MnAl3 has no band gap: it is a metal.

Co2MnGe has a band gap of 0 eV. It is a metal.

KMnCuTe2 has a band gap of 0.95 eV.

MnGe is a metallic conductor, and has no band gap.

MnCN2 is known to have a band gap of 3.4 eV.

The accepted value for the band gap of Cd0.89Mn0.11Te is about 1.75 eV.

Mn3As2H26S8N10 is characterized by a band gap of 2.46 eV.

Ni3Mn is metallic, so its band gap is 0 eV.

Mn2P is a metal, with no band gap.

Mn5Si3 is a metal, with no band gap.